Bi2O3 (α) has a 2.85 eV forbidden gap. Pb2WO5 (C2/m) exhibits a forbidden gap of around 3.9 eV. BaSrInO3F has a 4.08 eV forbidden gap. $E_g$(Ti0.9688V0.0312O2) = 3.22 eV. $E_g$(Bi0.5Y0.5VO4) = 2.7 eV. Take the forbidden gap of BaLa2Ti3O10 to be approximately 3.33 eV.